Values from experiment

| formula | saturation moment per atom [μB], experimental |
|---|---|
| CrTe1.6 (C2/m) | 0.92 |
| BiCu2.4Mn4.6O12 (Im-3, 5 K) | 0.6 |
| Sr2CrOsO6 (R-3, polycrystal, 4.5 K) | 0.022 |
| MnFe2Si (Fm-3m) | 0.53 |
| Mn2Co0.75V0.25Al (F-43m, 5 K) | 0.27 |
| NpAl2 (Fd-3m) | 0.4 |
| Co1.52Mn1.48Ga (F-43m, 5 K) | 0.79 |
| Fe1.8Co0.2MnSi (Fm-3m, L2_1 full Heusler, 3 K) | 0.75 |
| CoRuFeGe (F-43m, 5 K) | 1.2 |
| Mn5Si0.1P0.9B2 (I4/mcm, 5 K) | 0.69 |
| CrCl3 (R-3) | 0.72 |
| Ga2.76Ge0.24Fe (P42/mnm) | 0.039 |